SbTaO₄ and Sr₅Ta₄O₁₅ have band gaps of 3.7 and 4.75 eV, respectively. Ta has no band gap: it is a metal. TlTaS₃ (Eg = 0.78 eV) is a semiconductor. The band gap of TaGe1.5Si0.5 is 0 eV, as it is metallic. What is the band gap of Ta₃Be₂? It has none, as it is a metal. Y₂Ta₂O₅N₂ (Eg = 2.2 eV) is a semiconductor. TaSSe is a metal (Eg = 0 eV). The accepted value for the band gap of RbTaGeS₅ is 1.92 eV. Take the band gap of TaFeSb to be about 0.53 eV.